| Compound | Eg (eV) |
|---|---|
| Ce3Pt3Sb4 | 0.08 |
| chromium diantimonide | 0.16 |
| Cs3(Sb0.43Bi0.57)2Br9 | 2.11 |
| Cs3Sb0.26Bi1.74Cl9 | 2.95 |
| CsSbS6 | 2.25 |
| GaAs0.25Sb0.75 | 0.68 |
| ScNiSb | 0.38 |
| GaAs0.2Sb0.8 | 0.68 |
| Cs3Bi1.6Sb0.4Br9 | 2.52 |
| Gd4GaSbS9 | 2.41 |